Reported measurements

[measured] C10H8CdI2N2 (Cmmm, 210 K): unit cell = a = 11.82 Å, b = 13.13 Å, c = 4.16 Å, 14.0 Å³ per atom
[measured] Ba4Ti12O27 (C2/m, 293 K): unit cell = 12.4 Å³ per atom